composition & method & value [degC] \\
\hline
TiH2 (Fm-3m): Temperature of the transition from low-temperature tetragonal (bct) to high-temperature cubic (fcc) TiH2 at a pressure of 8.7 GPa; it rises under pressure from around room temperature at ambient pressure & experiment & 200 \\
Co (P63/mmc): Approximate temperature of the hcp-to-fcc (reverse martensitic) transformation on heating, in Co-Al alloys with more than 10 at.% Al & experiment & 200 \\
La (P63/mmc, polycrystal): Temperature at which dhcp La (P63/mmc) transforms to fcc on heating at ambient pressure; fcc is the stable phase above it & experiment & 310 \\
LaNbO4 (C2/c, polycrystal, 90% dense): Temperature of the transition from monoclinic fergusonite to tetragonal scheelite in LaNbO4 with 10% of Nb replaced by As (undoped: 495 degC) & experiment & 340 \\
TiCdO3 (R-3, powder): Heating temperature at which ilmenite (R-3) CdTiO3 converts to the orthorhombic perovskite (Pnma, reported as Pbnm) at ambient pressure. Ilmenite is the low-temperature form; this is an observed conversion on heating, not a reversed equilibrium temperature & experiment & 1000 \\
K2CO3 (P63/mmc, powder): Approximate temperature at which monoclinic K2CO3 (P21/c at room temperature) becomes hexagonal P63/mmc on heating at ambient pressure; the hexagonal phase is stable above it and reverts to the monoclinic one on cooling & experiment & 400 \\
LaGaO3 (R-3c, powder): Approximate temperature above which the orthorhombic (Imma) phase becomes rhombohedral (R-3c) with 10% of La replaced by Sr, compensated by oxygen vacancies (La0.9Sr0.1GaO2.95) & experiment & 170 \\
Fe3C (Pnma, powder): Ferromagnetic Curie temperature of cementite with 40% of its C replaced by B (nominal Fe3C0.6B0.4), up from 210 degC without boron & experiment & 360 \\